For TmNi2B2C, the band gap is zero.

Mn5SiB2 has a band gap of 0 eV. It is a metal.